Table 2. Gap of some solids
Material	E_g (eV)
CaV2O4	0.07
Sr2CaWO6	3.6
NbO	0
Sr2Nb2O7	3.9
ThO2	5.75
GdNbO4	4.93
LiNiO2	0.4
Cu3LiSn2O6	2.2
Cu6Si6O24H12	3.8
Sr3Ti2O7	3.2